{"formula": "Gd3Ga5O12 (Ia-3d, 295 K)", "source": "experimental", "thermal conductivity [W/(m K)]": 8.2}
{"formula": "Al0.83In0.17N (P63mc, film, 300 K)", "source": "experimental", "thermal conductivity [W/(m K)]": 4.9}
{"formula": "AgBiSe2 (P-3m1, 300 K)", "source": "experimental", "thermal conductivity [W/(m K)]": 0.63}
{"formula": "YVO4 (I41/amd, in the basal plane, 295 K)", "source": "experimental", "thermal conductivity [W/(m K)]": 8.9}
{"formula": "Mg2Si (Fm-3m, 300 K)", "source": "experimental", "thermal conductivity [W/(m K)]": 8.8}
{"formula": "Pb0.5Sn0.5Te0.8Se0.2 (Fm-3m, subtracted, 295 K)", "source": "experimental", "thermal conductivity [W/(m K)]": 0.56}
{"formula": "BaO (Fm-3m, 300 K)", "source": "experimental", "thermal conductivity [W/(m K)]": 2.3}
{"formula": "Mg2Ge0.2Si0.8 (Fm-3m, 300 K)", "source": "experimental", "thermal conductivity [W/(m K)]": 3.5}
{"formula": "Te (P3121, polycrystal, 98% dense, subtracted, 295 K)", "source": "experimental", "thermal conductivity [W/(m K)]": 1.6}
{"formula": "MgCO3 (R-3c, polycrystal, 99% dense, 308 K)", "source": "experimental", "thermal conductivity [W/(m K)]": 7.3}
{"formula": "WSe2 (P63/mmc, along c, 295 K)", "source": "experimental", "thermal conductivity [W/(m K)]": 2.5}
{"formula": "AgSbSe2 (Fm-3m, 300 K)", "source": "experimental", "thermal conductivity [W/(m K)]": 0.44}
{"formula": "ZnCO3 (R-3c, polycrystal, 308 K)", "source": "experimental", "thermal conductivity [W/(m K)]": 3.5}
{"formula": "CsPbBr3 (Pnma, nanostructure, 295 K)", "source": "experimental", "thermal conductivity [W/(m K)]": 0.42}
{"formula": "SrSnO3 (Pnma, film, 350 nm, 295 K)", "source": "experimental", "thermal conductivity [W/(m K)]": 4.4}
{"formula": "Bi2Se3 (R-3m, 300 K)", "source": "experimental", "thermal conductivity [W/(m K)]": 1.3}
{"formula": "SnS2 (P-3m1, nanostructure, 2 layers, in the basal plane, 295 K)", "source": "experimental", "thermal conductivity [W/(m K)]": 4.6}
{"formula": "CaTiO3 (Pnma, polycrystal, 95.2% dense, subtracted, 320 K)", "source": "experimental", "thermal conductivity [W/(m K)]": 4.1}
{"formula": "Sb2S3 (Pnma, 300 K)", "source": "experimental", "thermal conductivity [W/(m K)]": 1.3}
{"formula": "GaP (F-43m, 300 K)", "source": "experimental", "thermal conductivity [W/(m K)]": 110}
{"formula": "ZrSbIr (F-43m, polycrystal, 97% dense, 300 K)", "source": "experimental", "thermal conductivity [W/(m K)]": 9.3}
{"formula": "Cu3SbS4 (I-42m, polycrystal, 300 K)", "source": "experimental", "thermal conductivity [W/(m K)]": 4}
{"formula": "Ca0.59Sr0.41F2 (Fm-3m, 300 K)", "source": "experimental", "thermal conductivity [W/(m K)]": 4}
{"formula": "Cd0.9Be0.1Te (F-43m, 295 K)", "source": "experimental", "thermal conductivity [W/(m K)]": 2}
{"formula": "Ag2BiSbSe4 (Fm-3m, 295 K)", "source": "experimental", "thermal conductivity [W/(m K)]": 0.47}
{"formula": "HgTe (F-43m, subtracted, 300 K)", "source": "experimental", "thermal conductivity [W/(m K)]": 2.1}
{"formula": "Pb0.6Sn0.4Te0.5Se0.5 (Fm-3m, subtracted, 295 K)", "source": "experimental", "thermal conductivity [W/(m K)]": 0.52}
{"formula": "BaGa2GeS6 (R3, along c, 298 K)", "source": "experimental", "thermal conductivity [W/(m K)]": 1.1}